| Material | Bandgap (eV) |
|---|---|
| RbEr2AsS7 | 2.42 |
| BaCeCuS3 | 1.8 |